The band gap is 3.4 eV for chromic oxide, 0 eV for SrCr2As2, 0.84 eV for mercury chromium selenide and 0 eV for chromium monoarsenide.